The accepted value for the band gap of lead tin fluoride (PbSnF4) is 3.5 eV. CsPbPSe4 is known to have a band gap of 2.08 eV. H4Pb3C4Br4O4 possesses a band gap of 3.71 eV. For PbIn6Te10, E_g = 1.08 eV.